With a gap of 2.7 eV, NbCl₅ is a semiconductor. For Nb₃In, the gap is zero. NbS₂Cl₂ is a semiconductor. Its gap is about 1.89 eV. K₇NbAs₄ is known to have a gap of 1.8 eV. The gap of Nb₃Te is 0 eV, as it is metallic. The conduction band of KNb₃O₈ lies about 3.7 eV above its valence band.